Some typical values of the band gap are 0 eV for antimony arsenide and 0.54 eV for KSnSb.